Values from experiment

In the laboratory, SiF4 (I-43m, from 122 to 159.6 K, from the measured vapour pressure) shows a sublimation enthalpy of 26.3 kJ/mol.
In the laboratory, CH2O (Pna21, at 290 K, by extrapolation from two reported values) shows a sublimation enthalpy of 67.7 kJ/mol.
According to lab measurements, H8C5 (P-421c, including the enthalpy of the tetragonal–cubic transformation, at 298 K) has a sublimation enthalpy of 61.6 kJ/mol.